The band gap is 1.9 eV for SnS1.6Se0.4, 0.81 eV for Ag2SnSe3, 0.16 eV for Pb0.93Sn0.07Te, 0.9 eV for Ca2Sn, 0.91 eV for SnS0.3Se0.7 and 1.41 eV for SnS0.34Se1.66.